composition	unit cell (measured)
Mn7P6H4O24 (P-1, 298 K)	11.02 Å³ per atom
Ag4Bi2O5 (Pnna)	a = 14.283 Å, b = 5.692 Å, c = 8.777 Å, 16.22 Å³ per atom
SrMgGe (Pnma)	a = 7.8 Å, b = 4.56 Å, c = 8.55 Å
SmGeRu (Pnma)	a = 7.165 Å, b = 4.476 Å, c = 7.152 Å, 19.11 Å³ per atom
YbHO2 (P21/m)	a = 5.87 Å, b = 3.58 Å, c = 4.27 Å
BaY2O4 (Pnma, powder)	a = 10.396 Å
YBa2Cu3.97Li0.03O8 (Cmmm)	c = 3.844 Å
Li2In2SiSe6 (Cc, 296 K)	25.07 Å³ per atom
La3WO6Cl3 (P63/m)	a = 9.409 Å, c = 5.427 Å
KNpAgS3 (Cmcm, 296 K)	a = 4.058 Å, b = 13.989 Å, c = 10.422 Å
Na5Zr2MnF15 (Cmcm, 292 K)	a = 21.127 Å, b = 7.665 Å, c = 7.478 Å, 13.16 Å³ per atom
LaZnAsO (P4/nmm)	a = 4.096 Å, c = 9.07 Å
Ba8Hf2Se13 (C2/c, monoclinic, own structure type, 300 K)	a = 12.396 Å, b = 12.893 Å, c = 18.177 Å
Ho2FeAl4Ge2 (I4/mmm, polycrystal)	a = 4.123 Å
BeH2O2 (P212121, 245 K)	a = 4.536 Å, b = 4.632 Å, c = 7.038 Å, 7.39 Å³ per atom
K(CoS)2 (I4/mmm, powder)	c = 13.063 Å
CdH4C4N2Cl2 (C2/m, 295 K)	12.78 Å³ per atom
C4H4OS (P-1, 293 K)	10.90 Å³ per atom
CeSi2Ag2 (I4/mmm)	a = 4.247 Å, c = 10.64 Å, 19.19 Å³ per atom
Tl2Te3 (C2/c)	a = 13.275 Å, b = 6.562 Å, c = 7.918 Å
UCrO4 (Pbcn)	a = 4.871 Å, b = 11.787 Å, c = 5.053 Å, 12.09 Å³ per atom
Ba0.9K0.1Fe2As2 (I4/mmm, tetragonal ThCr2Si2 type, 300 K)	a = 3.954 Å, c = 13.106 Å
Fe2B (I4/mcm, tetragonal I4/mcm, 0 K)	a = 5.109 Å, c = 4.249 Å
UCo2Si2 (I4/mmm)	c = 9.637 Å